{"formula": "ScB4H20N (P21/c, 240 K)", "source": "measured", "unit cell": "9.22 Å³ per atom"}
{"formula": "BaNiGe (Pnma, 293 K)", "source": "measured", "unit cell": "a = 5.969 Å, b = 4.195 Å, c = 11.993 Å, 25.03 Å³ per atom"}
{"formula": "Ti0.6Nb0.4C0.5N0.4O0.1 (Fm-3m)", "source": "measured", "unit cell": "a = 4.343 Å"}
{"formula": "Er3Ni7B2 (P63/mmc)", "source": "measured", "unit cell": "a = 5.043 Å, c = 14.29 Å, 13.11 Å³ per atom"}
{"formula": "La2Sn5 (Cmmm, polycrystal)", "source": "measured", "unit cell": "a = 4.638 Å, b = 35.813 Å, c = 4.698 Å"}
{"formula": "Pr3InN (Pm-3m)", "source": "measured", "unit cell": "a = 5.01 Å"}
{"formula": "GaFe2Mn (Pm-3m, polycrystal, 295 K)", "source": "measured", "unit cell": "a = 3.701 Å"}
{"formula": "MnP2HO7 (P21/c)", "source": "measured", "unit cell": "11.04 Å³ per atom"}
{"formula": "Y4O4Se2.83 (Cmcm, 295 K)", "source": "measured", "unit cell": "c = 4.121 Å"}
{"formula": "PrTe2Se (Cmcm)", "source": "measured", "unit cell": "a = 4.262 Å, b = 25.034 Å, c = 4.272 Å, 28.49 Å³ per atom"}
{"formula": "C6H13O5NCl2 (P21, 293 K)", "source": "measured", "unit cell": "9.63 Å³ per atom"}
{"formula": "Y2Ge2O7 (P41212, powder)", "source": "measured", "unit cell": "a = 6.803 Å, c = 12.374 Å"}
{"formula": "Sm2VFeO6 (Pnma)", "source": "measured", "unit cell": "a = 5.6 Å, b = 7.697 Å, c = 5.398 Å"}
{"formula": "Tl6SeI4 (P4/mnc)", "source": "measured", "unit cell": "a = 9.178 Å, c = 9.675 Å, 37.04 Å³ per atom"}
{"formula": "C18H21O6P (P1, 100 K)", "source": "measured", "unit cell": "9.64 Å³ per atom"}
{"formula": "Hf3SnC2 (P63/mmc, polycrystal)", "source": "measured", "unit cell": "a = 3.316 Å, c = 19.611 Å"}
{"formula": "CoNi2 (Fm-3m)", "source": "measured", "unit cell": "a = 3.536 Å"}
{"formula": "Cs2NbF6 (P-3m1, 293 K)", "source": "measured", "unit cell": "a = 6.366 Å, c = 5.001 Å, 19.50 Å³ per atom"}
{"formula": "LiCoPO4 (Pnma, 300 K)", "source": "measured", "unit cell": "a = 10.2 Å, b = 5.92 Å, c = 4.69 Å, 10.11 Å³ per atom"}
{"formula": "CsMnBr3 (P63/mmc, powder)", "source": "measured", "unit cell": "a = 7.618 Å, c = 6.519 Å"}
{"formula": "EuAgIn (Imm2)", "source": "measured", "unit cell": "a = 4.93 Å, b = 7.816 Å, c = 8.442 Å"}
{"formula": "GdFeO3 (Pnma, powder)", "source": "measured", "unit cell": "a = 5.578 Å"}
{"formula": "Ba4CeMn3O12 (R-3m)", "source": "measured", "unit cell": "a = 5.798 Å, c = 28.607 Å, 13.88 Å³ per atom"}
{"formula": "C4H3O2 (P-1, 298 K)", "source": "measured", "unit cell": "9.85 Å³ per atom"}
{"formula": "ZnGa2O4 (Fd-3m, powder)", "source": "measured", "unit cell": "a = 8.333 Å"}
{"formula": "NdTa7O19 (P-6c2)", "source": "measured", "unit cell": "a = 6.225 Å, c = 19.94 Å"}
{"formula": "YbS (Fm-3m, polycrystal, 300 K)", "source": "measured", "unit cell": "a = 5.686 Å"}
{"formula": "C9H8O (P-1, 293 K)", "source": "measured", "unit cell": "9.74 Å³ per atom"}
{"formula": "Eu2Mo3O12 (Pba2, 300 K)", "source": "measured", "unit cell": "a = 10.415 Å, b = 10.449 Å, c = 10.731 Å, 17.17 Å³ per atom"}
{"formula": "Sr2NiO3Cl (P4/nmm, powder)", "source": "measured", "unit cell": "a = 3.856 Å, c = 14.432 Å"}
{"formula": "Zn3H18C6S3N4O9 (P-1, 296 K)", "source": "measured", "unit cell": "10.09 Å³ per atom"}
{"formula": "KTi2BiO6 (P4mm)", "source": "measured", "unit cell": "a = 3.929 Å, c = 3.978 Å"}